| Crystal | Gap (eV) |
|---|---|
| ErMn₆Sn₆ | 0 |
| manganese monoboride | 0 |